Table 2. Bandgap of some solids
Material	Eg (eV)
CeCu2Si2	0
DyMn2O5	1.78
DyVO4	3.72
MgDy2S4	2.38
DyNiSb	0.13
Dy4O4Se3	1.32
Dy	0
Bi0.6Dy0.4VO4	2.62
DyNbO4	4.93
ZnDy2S4	3.1